GeP
Gap: 0.9 eV

LaCrGe₃
Gap: 0 eV

ZrGeTe₄
Gap: 0.5 eV

Tl₂Ge₂S₅
Gap: 2.6 eV

Na₈Sn₂(Ge₂S₆)₂
Gap: 2.06 eV

Tl₂GeTe₅
Gap: 0.17 eV